Forbidden gap
- Ga2Se0.6Te2.4: 1.2 eV
- Ga0.85In0.15Se: 1.89 eV
- Al0.2Ga0.8Sb: 0.94 eV
- LaCuGa3: 0 eV
- Ga4B2O9: 4.46 eV
- CsGaSe3: 2.17 eV
- GaAs0.4P0.6: 2.1 eV
- Mn2Ga: 0 eV
- ZrNi2Ga: 0 eV
- MgGa2Se4 (I-4): 2.96 eV